Laboratory data

formula & method & isomer shift [mm/s] \\
\hline
SnS2 (P-3m1, against CaSnO₃, for Sn) & experiment & 0.98 \\
YFeO3 (Pnma, against α-iron, at room temperature, by Mössbauer spectroscopy, on a powder, for Fe) & experiment & 0.36 \\
EuPO4 (P21/c, against EuF₃, at 77 K, by Mössbauer spectroscopy, for Eu) & experiment & 0.16 \\
LaFeAsO (P4/nmm, give or take 0.03, against α-iron, at 298 K, by Mössbauer spectroscopy, on a polycrystal, for Fe) & experiment & 0.44 \\